Hg₄BiSe₂Cl₅ is a semiconductor. Its band gap is 2.53 eV. HgSb₄S₈ is a semiconductor. Its band gap is 1.68 eV.